composition, source, bulk modulus [GPa]
SrClF (P4/nmm), experimental, 53.7
"ZrGeO4 (I41/a, powder)", experimental, 238